Table 8. Bandgap of some solids
Material	E_g (eV)
Sr2ScO3CuSe	2.95
Sc3FeC4	0